ZnRh2O4 is a semiconductor whose band gap is approximately 2.2 eV.

The band gap is 3.85 eV in Mg3(VO4)2, against 1.7 eV in AgRhO2.

LiBiO3 is a semiconductor with a band gap of 1.63 eV.

Gd2Sn2O7 possesses a band gap of about 4.9 eV.

What is the band gap of CrO3? It is 2.0 eV.